CuB2O4 has a 4.0 eV band gap. B4NdRh4 is a metal, with no band gap. $E_g$(Ba5(BO3)3F) = 5.3 eV. SrB4O7 ($E_g$ = 10.33 eV) is an insulator. With a band gap of around 1.56 eV, B (β-rhombohedral) is a semiconductor. $E_g$(BaB2O4) = 6.2 eV. For HfB2, the band gap is zero. UB2C has no band gap: it is a metal. Bi2ZnOB2O6 is a wide-gap material with a band gap of around 3.03 eV. CeRu3B2 is metallic, so its band gap is 0 eV.